In the laboratory, ThC0.76 (Fm-3m, powder, rock salt (B1)) shows a bulk modulus of 109 GPa.
According to lab measurements, PbF2 (Fm-3m, at 296 K, from adiabatic elastic data) has a bulk modulus of 63 GPa.
According to lab measurements, TeO2 (P41212, 303 K) has a bulk modulus of 45.3 GPa.
In the laboratory, Ba2YCu3O6.85 (Pmmm, 295 K) shows a bulk modulus of 100.9 GPa.